Bandgap
- quicksilver: 0 eV
- Tl2Hg3Te4: 0.9 eV
- Cd0.2995Hg0.7005Te: 0.23 eV
- mercuric bromide: 3.6 eV
- Cs2HgSe2(H2O)2: 2.4 eV
- Ag2HgSnS4: 1.38 eV
- CsHgSbSe3: 1.65 eV
- YHg3: 0 eV
- Hg3TaF6: 0 eV
- mercury(II) oxide (HgO): 2.2 eV